What is the band gap of KBiS2 (alloy)? It is 1.23 eV.

Another example is K2La2Ti3O10, with a band gap of 3.6 eV.

KCeSiS4 is a semiconductor with a band gap of about 2.68 eV.

K2Cr3As3 is a metal ($E_g$ = 0 eV).

What is the band gap of KC8? It has none, as it is a metal.

Going from K2PdC2 to K2SrTa2O7, the band gap rises from 2.55 eV to 3.8 eV.

K2Cd3Te4 is a semiconductor with a band gap of approximately 2.26 eV.

KCeSe4 has a band gap of about 1.59 eV.

K2HgSnSe4 is characterized by a band gap of about 2.01 eV.